YbCu₂Ge₂ has no bandgap: it is a metal. Another example is KCu₃S₂, with a bandgap of 1.46 eV. Consider CuSm₃GeS₇, which has a bandgap of about 2.29 eV. Cu2.06Zn1.02Ge0.57Si0.41Se4 (E_g = 1.54 eV) is a semiconductor. The conduction band of CuInS1.2Se0.8 lies about 1.16 eV above its valence band. EuCuBi has no bandgap: it is a metal.